Table 2. Forbidden gap of some solids
Material	Eg (eV)
Yb2Ni12As7	0
ZnAs2	0.92